As measured, CuH6BrN2 (C2/c, 100 K) is found to have a unit cell of a = 6.6 Å, b = 12.88 Å, c = 5.86 Å.
ZrC0.98O0.02 (Fm-3m) was studied experimentally, and its unit cell equals a = 4.7 Å.
Ba9Nb2N12 (P-1) was studied experimentally, and its unit cell equals 20.5 Å³ per atom.
C6H6BO4N (P21/c, 150 K) was studied experimentally, and its unit cell equals 10.2 Å³ per atom.
As measured, CdSbS2Br (C2/m, 293.15 K) is found to have a unit cell of b = 3.93 Å.
As measured, ZrIrSi (Pnma, orthorhombic Co2Si-type, Pnma setting) is found to have a unit cell of a = 6.56 Å, b = 3.94 Å, c = 7.41 Å.
As measured, H8NF5 (I41/a) is found to have a unit cell of a = 6.49 Å, c = 13.22 Å, 10.0 Å³ per atom.
As measured, UTePb2O8 (P21/c, 296 K) is found to have a unit cell of 14.8 Å³ per atom.
As measured, Dy1.7La0.3Zr2O7 (Fd-3m, weakly ordered pyrochlore, 300 K) is found to have a unit cell of a = 10.5 Å.
As measured, C9H8ClNO3 (P-1, 120 K) is found to have a unit cell of 10.8 Å³ per atom.
As measured, Na2CaMgP2O8 (P21/c) is found to have a unit cell of 11.3 Å³ per atom.
As measured, Ag2MnInF7 (Imma) is found to have a unit cell of a = 7.67 Å, b = 10.86 Å, c = 7.86 Å.
As measured, Zn0.72Mg0.28Se (P63mc) is found to have a unit cell of c = 6.63 Å.
As measured, K4TeP4H10O20 (C2/c) is found to have a unit cell of 12.1 Å³ per atom.
As measured, TiH2 (Fm-3m) is found to have a unit cell of a = 4.46 Å, 7.4 Å³ per atom.
As measured, FeRh2S4 (Fd-3m) is found to have a unit cell of a = 9.9 Å.